Laboratory data

formula	unit cell (measured)
Ba5Cd2Sb5F (Cmcm, 120 K)	a = 4.921 Å, b = 23.131 Å, c = 15.318 Å, 33.53 Å³ per atom
C9H8S (P21/c, 300 K)	10.58 Å³ per atom
K4CdAs2 (R-3m)	a = 5.797 Å, c = 27.724 Å
ZrP2 (Pnma, distorted PbCl2 type, orthorhombic, Pnma setting)	a = 6.493 Å, b = 3.512 Å, c = 8.743 Å
Cd2H3ClO3 (Pnma)	a = 6.817 Å, b = 7.438 Å, c = 9.93 Å, 13.99 Å³ per atom
SrPtBi2 (Pnma, orthorhombic LuNiSn2-type, Pnma setting, 296 K)	a = 17.072 Å, b = 4.893 Å
VGaFeCo (F-43m, polycrystal, 295 K)	a = 5.806 Å
LiPrGe2 (Pnma, 200 K)	a = 7.785 Å, b = 3.951 Å, c = 10.687 Å, 20.54 Å³ per atom
KMnF4 (P21/c, powder, 19.1 K)	a = 5.744 Å
Mo0.975Re0.025 (Im-3m)	a = 3.146 Å
Ba3Ta2Zn0.25Cd0.75O9 (P-3m1)	a = 5.871 Å, c = 7.195 Å
MgTl (Pm-3m)	a = 3.635 Å, 24.02 Å³ per atom
TaPO5 (P21/c)	14.08 Å³ per atom
Cu3As2O8 (P21/c)	11.37 Å³ per atom
Cs2K2TeO5 (P42/mnm)	a = 9.162 Å, c = 9.592 Å, 20.13 Å³ per atom
GeTe (Fm-3m)	a = 5.986 Å, 26.81 Å³ per atom
C10H9NOS (P-1, 100 K)	9.63 Å³ per atom
RbCdSb (P4/nmm, 100 K)	c = 8.549 Å
C4H3ClN (Pca21, 293 K)	a = 13.934 Å, b = 5.64 Å, c = 10.359 Å, 11.31 Å³ per atom
CrSn2 (Fddd)	a = 5.417 Å, b = 9.44 Å, c = 18.396 Å, 19.60 Å³ per atom
NaCoPH10CO10 (P21/c, 223 K)	9.56 Å³ per atom
KVH2I2O9 (P212121, 293 K)	a = 5.808 Å, b = 8.793 Å, c = 16.785 Å, 14.29 Å³ per atom
DyGe2Pt (Immm)	a = 4.315 Å, b = 8.71 Å, c = 16.293 Å, 19.14 Å³ per atom
Ta2Si0.714C (P63/mmc)	a = 3.195 Å, c = 12.371 Å